| Compound | Energy gap (eV) |
|---|---|
| SmMo6S8 | 0 |
| Y2S3 | 2.58 |
| KSb5S8 | 1.82 |
| GdSF | 2.53 |